Ti₃N₄ has a 0.93 eV band gap.

Ni₃N is metallic, so its band gap is 0 eV.

What is the band gap of InN? It is 0.7 eV.

(NH₄)₂PtI₆ has a band gap of about 1.36 eV.

Take the band gap of MnSiN₂ to be approximately 3.5 eV.

CaSiN₂ (orthorhombic) has a 4.16 eV band gap.

For C₂₄H₆₆N₆O₃Bi₃I₁₇, the band gap is 1.59 eV.

VN has no band gap: it is a metal.

The band gap in Ca6As1.01Sb0.99N2 amounts to 1.5 eV.

IrMo₃ has a band gap of 0 eV. It is a metal.